Measured properties

composition, source, value [mass% Cr]
"GaSe (P-6m2): Solubility limit of chromium in GaSe: the highest Cr content reached in Cr-doped crystals grown from the melt by the Bridgman method, as a percentage of the crystal's mass (a concentration, not an energy)", experimental, 0.006